Lutetium bismuthide has no band gap: it is a metal.

For lutetium sesquisulfide, Eg = 3.18 eV.

Lutetium aluminium garnet (Lu3Al5O12) has a band gap of approximately 7.0 eV.

For LuCoC2, the band gap is zero.

LuAu is a metal (Eg = 0 eV).

What is the band gap of LuPd2Si2? It has none, as it is a metal.